It takes about 1.6 eV to lift an electron across the band gap of VMoO₅.

Pb0.4Ca0.3Sr0.3MoO4 exhibits a band gap of approximately 3.4 eV.

Na₂MoO₄ has a band gap of 4.57 eV.

MgMoO₄ has a band gap of 4.97 eV.